Another example is CrPS4 (C2), with a bandgap of about 2.0 eV.

Take the bandgap of Li2EuGeS4 to be about 2.54 eV.

Zirconium disulfide is characterized by a bandgap of approximately 1.68 eV.

AgYSiS4 exhibits a bandgap of around 3.18 eV.

The accepted value for the bandgap of P2Pd3S8 is 2.12 eV.

The bandgap in In2FeS3.6Se0.4 amounts to approximately 1.33 eV.